| Crystal | Bandgap (eV) |
|---|---|
| calcium bismuth titanate | 3.36 |
| CaNi2 | 0 |